Cd4SiS6
Energy gap: 2.75 eV

Lu2SiO5
Energy gap: 6.6 eV